KThCuS3's band gap is 2.95 eV.

The band gap of KHgAs is around 0.14 eV.

K2V3O8 is a semiconductor. Its band gap is 0.5 eV.

The band gap in K2Sn2S5 amounts to around 2.36 eV.